SnS1.2Se0.8
Band gap: 1.71 eV

Li2BaSnSe4
Band gap: 2.18 eV

CuSe3Br
Band gap: 2.0 eV

CrSbSe3
Band gap: 0.7 eV